Some typical values of the band gap are 5.68 eV for magnesium metagermanate and 2.2 eV for Cu3NaSn2O6.